Na2In2SiS6
Bandgap: 3.27 eV

CuInS0.4Se1.6
Bandgap: 0.99 eV

Sr2InO3CuSe
Bandgap: 1.88 eV

indium (In)
Bandgap: 0 eV

InPS4
Bandgap: 3.44 eV

Ba2GdInSe5
Bandgap: 2.24 eV